Another example is PrMnO3, with a bandgap of 1.0 eV. Eg(CuGa0.3Al0.7O2) = 2.1 eV. SrTi(PO4)2 has a wider bandgap (3.6 eV) than Bi4Br3IO4 (2.02 eV). Consider nickel aluminate (NiAl2O4), which has a bandgap of around 3.34 eV. The bandgap of BaZr0.92Fe0.08O3 is approximately 3.2 eV.